| Material | E_g (eV) |
|---|---|
| Li3Sb (hexagonal) | 1.0 |
| cobalt triantimonide (CoSb3) | 0.23 |
| KHgSb | 0.2 |
| InSb2S4Cl | 1.8 |
| SbSn | 0 |
| MgTi(NiSb)2 | 0.22 |